The accepted value for the band gap of strontium hafnium oxide is 6.1 eV.

Sr₂GeSe₄ is a semiconductor. Its band gap is approximately 2.0 eV.